Bi2O2(BO2(OH)) is a semiconductor whose band gap is about 2.85 eV. $E_g$(NaH4C3N3O4) = 5.06 eV. C22H22N2O2S2 is a semiconductor with a band gap of 2.73 eV. For PdH, the band gap is zero.